PH3O4 (P212121, 295 K) by measurement -> unit cell a = 4.521 Å, b = 8.233 Å, c = 13.919 Å, 8.10 Å³ per atom
K6Ti2O7 (P21/c) by measurement -> unit cell 19.16 Å³ per atom
PbSe (Fm-3m) by measurement -> unit cell a = 6.124 Å
SmBO3 (P1) by measurement -> unit cell 11.80 Å³ per atom
YInAu2 (Fm-3m) by measurement -> unit cell a = 6.893 Å
C4H5NO (P-1, 100 K) by measurement -> unit cell 9.54 Å³ per atom
Cd0.94Ga0.06O (Fm-3m, film) by measurement -> unit cell a = 4.691 Å
Al2SiO5 (Pnnm) by measurement -> unit cell a = 7.793 Å, b = 7.897 Å, c = 5.556 Å